GdV₂BiO₈ is a semiconductor whose band gap is 2.6 eV. For gadolinium, the band gap is zero. The band gap is 3.0 eV in LaMg₆Ga₆S₁₆, against 1.6 eV in Ga2.5As1.5Se1.5.